Some typical values of the band gap are 1.0 eV for Cu3AsS3, 1.26 eV for CuInGeSe4, 2.22 eV for Cu6PS5Cl, 3.61 eV for CuBS2, 2.37 eV for Ag1.5Cu1.5PS4 and 2.15 eV for CsCuTeS3.